Experimental results

[measured] YbNbO4 (C2/c, from a high-temperature Curie–Weiss fit): effective paramagnetic moment = 4.6 μB